compound & method & quadrupole splitting [mm/s] \\
\hline
FeAgO2 (R-3m, at 300 K, by Mössbauer spectroscopy, on a powder, for Fe) & experiment & 0.66 \\
ZnFe2O4 (Fd-3m, on a bulk sample, for Fe) & experiment & 0.333 \\
KAuSe (Cmcm, at 4.2 K, by Mössbauer spectroscopy, for Au) & experiment & 6.21 \\
KFe(SO4)2 (C2/m, at 295 K, by Mössbauer spectroscopy, for Fe) & experiment & 0.31 \\